The band gap of TaBe12 is 0 eV, as it is metallic. AgNb0.35Ta0.65O3 (E_g = 3.0 eV) is a semiconductor. E_g(TaCuS3) = 1.24 eV. Ta4Pd3Te16 has no band gap: it is a metal.